For Ti0.96Cu0.04O2, the bandgap is about 3.06 eV. The bandgap of PtTi3 is 0 eV, as it is metallic. BaTiO3 has a wider bandgap (3.22 eV) than La5Ti2AgS5O7 (2.2 eV).